The bandgap of Sr3Sc2Cu2S2O5 is around 3.14 eV. The bandgap of Ca5Al2Sb6 is around 0.5 eV. MnSb2S4 is a semiconductor. Its bandgap is approximately 1.0 eV. La3Sb4Au3 is a narrow-gap material whose bandgap is around 0.15 eV.